The bandgap in ZnSe amounts to approximately 2.7 eV. It takes around 3.7 eV to lift an electron across the bandgap of ZnLu2S4. Zn0.59Be0.41Se is a wide-gap material whose bandgap is about 3.64 eV. Sr2ZnGe2O7 exhibits a bandgap of approximately 4.31 eV.